AgAsSe2 and AgBi(PSe3)2 have forbidden gaps of 0.9 and 1.4 eV, respectively.

For Ag2SnSe3, the forbidden gap is about 0.81 eV.

Consider CuInGeSe4, which has a forbidden gap of about 1.26 eV.

For GeS0.46Se0.54, E_g = 1.36 eV.

Scandium(III) selenide (Sc2Se3) is characterized by a forbidden gap of around 2.13 eV.

Another example is CsAgPSe3, with a forbidden gap of 2.55 eV.

It takes about 2.02 eV to lift an electron across the forbidden gap of Cs2FeP2Se6.

Consider ZnSe0.5Te0.5, which has a forbidden gap of 2.3 eV.

Lead(II) selenate has a forbidden gap of 4.3 eV.